For Mg2Ge0.8Si0.2, $E_g$ = 0.71 eV. LaMg₆Ga₆S₁₆ possesses a band gap of about 3.0 eV. Li₄MgGe₂S₇ ($E_g$ = 4.12 eV) is a wide-gap material. With a band gap of around 2.38 eV, MgDy₂S₄ is a semiconductor. Mg(ScSe₂)₂ is a semiconductor whose band gap is around 2.3 eV. It takes 3.54 eV to lift an electron across the band gap of CaMg₂AlN₃.